Experimental results

Task: give the experimental result for Bi2Te3 (R-3m, powder, 298 K).
Answer: formation enthalpy -79.21 kJ/mol

Task: give the experimental result for Bi25FeO39 (I23, 298.15 K).
Answer: formation enthalpy -7701 kJ/mol

Q: What formation enthalpy has been measured for SrMoO4 (I41/a, powder, 298.15 K)?
A: -1548 kJ/mol.

Q: What formation enthalpy has been measured for GaAs (F-43m, 298 K)?
A: -71 kJ/mol.

Q: What formation enthalpy has been measured for FeUO4 (Pbcn, powder)?
A: -1600 kJ/mol.

Task: give the experimental result for MgSe (Fm-3m, powder).
Answer: formation enthalpy -293 kJ/mol

Task: give the experimental result for CrSb (P63/mmc, give or take 0.028, at 298 K, by direct synthesis calorimetry).
Answer: formation enthalpy -6 kJ/mol

Q: What formation enthalpy has been measured for TiSi2 (Fddd)?
A: -160 kJ/mol.

Task: give the experimental result for Li2Ca (P63/mmc).
Answer: formation enthalpy -8.099 kJ/mol

Q: What formation enthalpy has been measured for NaClO4 (Cmcm, at 298 K, by solution calorimetry)?
A: -383 kJ/mol.

Task: give the experimental result for USeO5 (P21/m, 298.15 K).
Answer: formation enthalpy -1520 kJ/mol

Q: What formation enthalpy has been measured for LaGa2 (P6/mmm, 298 K)?
A: -207.6 kJ/mol.

Q: What formation enthalpy has been measured for KAuCl4 (P21/c)?
A: -609 kJ/mol.

Task: give the experimental result for Na2CO3 (C2/m, at 298 K).
Answer: formation enthalpy -1131 kJ/mol

Task: give the experimental result for C18H12 (P212121, 298.15 K).
Answer: formation enthalpy 150 kJ/mol

Task: give the experimental result for CaH4Cl2O2 (Pbcn).
Answer: formation enthalpy -1403 kJ/mol

Task: give the experimental result for GaPd2 (Pnma, powder).
Answer: formation enthalpy -193.2 kJ/mol

Q: What formation enthalpy has been measured for SmGa2 (P6/mmm)?
A: -221.1 kJ/mol.

Task: give the experimental result for NiTiO3 (R-3, 298 K).
Answer: formation enthalpy -1202 kJ/mol

Q: What formation enthalpy has been measured for YAl3 (P63/mmc, give or take 0.019, at 298 K, by high-temperature Calvet calorimetry)?
A: -186 kJ/mol.

Q: What formation enthalpy has been measured for ZnTe (F-43m, at 298 K)?
A: -119 kJ/mol.

Task: give the experimental result for MnFe2O4 (Fd-3m, 298 K).
Answer: formation enthalpy -1230 kJ/mol

Task: give the experimental result for Mg2Zn11 (Pm-3, 298 K).
Answer: formation enthalpy -116.5 kJ/mol

Q: What formation enthalpy has been measured for MnMoO4 (C2/m, 298 K)?
A: -1190 kJ/mol.